composition, source, unit cell
LiCo(CO)4 (P-43m), experimental, a = 5.542 Å
"Na2Cu2Si4O11 (P-1, 298 K)", experimental, 13.62 Å³ per atom
"SnSe (Pnma, ceramic, orthorhombic GeS-type layered (gamma phase), Pnma setting, 300 K)", experimental, "a = 11.5 Å, b = 4.15 Å, c = 4.44 Å"
EuZnIn (Imma), experimental, "a = 4.823 Å, b = 7.807 Å, c = 8.276 Å"
"H7C4NO (P21/c, 120 K)", experimental, 9.20 Å³ per atom
Sm15Ga44Ni52 (P-6m2), experimental, "a = 8.771 Å, c = 25.061 Å, 15.04 Å³ per atom"
"TmNi4In (F-43m, polycrystal)", experimental, a = 7.008 Å
"C6H3Br2O (C2, 90 K)", experimental, 13.63 Å³ per atom
"SrV3O7 (Pmmn, 175 K)", experimental, "a = 5.291 Å, b = 10.539 Å, c = 5.283 Å, 13.39 Å³ per atom"
Sc0.5Ti0.5Al3 (Pm-3m), experimental, a = 4.036 Å
LiAl2AgSe4 (I-42d), experimental, "a = 5.909 Å, c = 10.713 Å"
"Bi0.90Sb0.10 (R-3m, 130 K)", experimental, "a = 4.529 Å, c = 11.81 Å"